CaMgZnN2 has a gap of 2.45 eV.

MnGeN2 is a semiconductor whose gap is 2.5 eV.